GeS is a semiconductor whose band gap is 1.65 eV.

V2GeN is a metal, with no band gap.

Consider CsGeB3O7, which has a band gap of 5.76 eV.

La4Ge3S6O6 is a wide-gap material whose band gap is around 3.67 eV.

The band gap of Cu2GeS1.2Se1.8 is around 1.26 eV.

Li2MgGeO4 exhibits a band gap of around 5.47 eV.

With a band gap of 2.52 eV, Cd4GeS6 is a semiconductor.

What is the band gap of Mn3Ge? It has none, as it is a metal.

For Co2Ge, the band gap is zero.

The band gap in Ag2GeS3 amounts to about 1.98 eV.